Measured properties

## Lu (P63/mmc)
Lab-measured results
Sommerfeld coefficient: 8.2 mJ/(mol K²)

## LiFeP (P4/nmm, at low temperatures, from the heat capacity above Tc, on a polycrystal)
Lab-measured results
Sommerfeld coefficient: 16 mJ/(mol K²)

## AgAs2La (Pbcm, from 2 to about 6 K, from the heat capacity, on a single crystal)
Lab-measured results
Sommerfeld coefficient: 1.2 mJ/(mol K²)

## UGe3 (Pm-3m)
Lab-measured results
Sommerfeld coefficient: 20 mJ/(mol K²)